The accepted value for the bandgap of CsZnHoTe3 is 2.12 eV. Consider HoNi0.92Sb, which has a bandgap of 0.15 eV. What is the bandgap of holmium sesquisulfide (Ho2S3)? It is 2.58 eV. Holmium hexaboride has no bandgap: it is a metal. Ho4O4Se3's bandgap is 1.34 eV. Holmium dodecaboride (HoB12) is metallic, so its bandgap is 0 eV. Holmium is a metal ($E_g$ = 0 eV). The valence and conduction bands of Hg3Te2Cl2 are separated by 2.63 eV. The conduction band of HgIn2Te4 lies 0.86 eV above its valence band. For mercury(II) sulfide, $E_g$ = 2.0 eV.